| Compound | Band gap (eV) |
|---|---|
| neon | 21.58 |
| U₃Ni₃Sn₄ | 0 |
| UNi₂In | 0 |
| Ni₃Mn | 0 |
| copper nickel tin selenide | 1.1 |
| nickel monosulfide | 0.15 |